With a band gap of 3.8 eV, Cu6Si6O24H12 is a wide-gap material.

The band gap of UPd2Si2 is 0 eV, as it is metallic.

Ytterbium dirhodium disilicide (YbRh2Si2) is a metal (E_g = 0 eV).

The band gap in Si0.096Ge0.882Sn0.022 amounts to approximately 0.74 eV.

For Ag2BaSiS4, the band gap is approximately 2.2 eV.

CeCu2Si2 has no band gap: it is a metal.

For HfSiS, the band gap is zero.

Cu1.97Zn0.98Ge0.09Si0.93Se4 and SrSi6N8 have band gaps of 2.04 and 3.6 eV, respectively.

Tb2Al3Si2 is a metallic conductor, and has no band gap.